In the laboratory, TiVNb (Im-3m, bcc solid solution) shows a unit cell of a = 3.211 Å. In the laboratory, NaFeCl4 (P212121) shows a unit cell of a = 6.235 Å, b = 9.88 Å, c = 10.304 Å, 26.45 Å³ per atom. According to lab measurements, LaH2.9 (Fm-3m, film) has a unit cell of a = 5.616 Å. In the laboratory, Ba4TiP4 (P-43n) shows a unit cell of a = 13.166 Å, 31.70 Å³ per atom. In the laboratory, CaC4O5N2H10 (P-1, 296 K) shows a unit cell of 8.92 Å³ per atom. According to lab measurements, Ba2YCu4O8 (Cmmm, 11 K) has a unit cell of a = 3.868 Å, b = 27.15 Å, c = 3.834 Å, 13.42 Å³ per atom. In the laboratory, LiCSO3F3 (P21/c, 173 K) shows a unit cell of 13.48 Å³ per atom. According to lab measurements, KPO3 (P21/c) has a unit cell of 15.87 Å³ per atom. In the laboratory, Sr5Si3 (I4cm) shows a unit cell of a = 8.055 Å, c = 15.688 Å, 31.81 Å³ per atom. In the laboratory, RbNdTe4 (P4/nbm) shows a unit cell of a = 6.917 Å, c = 9.056 Å, 36.10 Å³ per atom. According to lab measurements, Li2.1As0.1Se0.9 (Fm-3m) has a unit cell of a = 6.005 Å. In the laboratory, Cs2SnI3Br3 (Fm-3m) shows a unit cell of a = 11.282 Å. In the laboratory, H5C5SNO (P21/c, 180 K) shows a unit cell of 11.09 Å³ per atom. According to lab measurements, TaP (I41md, powder, 295 K) has a unit cell of a = 3.318 Å, c = 11.339 Å. In the laboratory, H6C3NClO (P21/c, 296 K) shows a unit cell of 10.53 Å³ per atom. In the laboratory, Zn2Mo3O8 (P63mc, powder) shows a unit cell of a = 5.776 Å. In the laboratory, Ti2Cu (I4/mmm) shows a unit cell of a = 2.943 Å, c = 10.784 Å. In the laboratory, Na3InSb2 (P21/c) shows a unit cell of 28.38 Å³ per atom. In the laboratory, YbPt2 (Fd-3m) shows a unit cell of a = 7.546 Å, 17.90 Å³ per atom. In the laboratory, CuInS2 (I-42d, nanostructure) shows a unit cell of a = 5.52 Å, c = 11.02 Å. In the laboratory, NbSe2 (P63/mmc) shows a unit cell of a = 3.442 Å, c = 12.54 Å, 21.44 Å³ per atom. According to lab measurements, Mg3Bi2 (P-3m1, powder, trigonal A-type rare earth oxide structure) has a unit cell of a = 4.653 Å, c = 7.39 Å. In the laboratory, Co3Mo (P63/mmc) shows a unit cell of a = 5.125 Å, c = 4.113 Å. In the laboratory, GaCuS2 (I-42d) shows a unit cell of a = 5.351 Å, c = 10.48 Å, 18.75 Å³ per atom.